Eg(diboron trioxide (B2O3)) = 9.0 eV.

BaSr2Sc2Cu2S2O5 has an energy gap of about 3.21 eV.

Take the energy gap of AgSbO3 (ilmenite) to be about 2.4 eV.

The valence and conduction bands of Ba3Fe2O5Cu2S2 are separated by 1.03 eV.

Manganese pyrovanadate (Mn2V2O7) has an energy gap of 1.75 eV.

For mercury(II) sulfate, Eg = 4.13 eV.